Experiment gives C6H11F6N2Ta (P212121) a melting point of 275 K.

Experiment gives CsCaCl3 (Pm-3m) a melting point of 1182 K.

Experiment gives CaSc2O4 (Pnma) a melting point of 2383 K.

Experiments find that CdTeMoO6 (P-421m) has a melting point of 1039 K.

Experiments find that KSb (P21/c) has a melting point of 878 K.

Experiments find that MgTi2O5 (Cmcm) has a melting point of 1925 K.

Experiments find that Yb (Im-3m, polycrystal) has a melting point of 1097 K.

Experiment gives Cl4Si (P21/c) a melting point of 204 K.